The band gap in Zn0.24Ga0.76N0.76O0.24 amounts to about 2.78 eV.

GaS has a band gap of 2.5 eV.

Ga1.2In0.8O3 has a wider band gap (3.82 eV) than Al0.8Ga0.2Sb (1.49 eV).